Experimental results

composition & method & birefringence \\
\hline
AgGaTe2 (I-42d, at 15000 nm) & experiment & 0.017 \\
AgGaGe2Se6 (Fdd2, at 1064.2 nm) & experiment & 0.114 \\
CH6BF4N3 (R3m, at 1014 nm, optically negative) & experiment & 0.113 \\
CaAl2(SiO4)2 (P-1, at 589 nm) & experiment & 0.01334 \\
SiC (R3m, 126-layer polytype, at 584 nm) & experiment & 0.0397 \\
CdGeAs2 (I-42d, at 2880 nm, optically positive) & experiment & 0.1167 \\
RbTiAsO5 (Pna21, at 1064 nm) & experiment & 0.0782 \\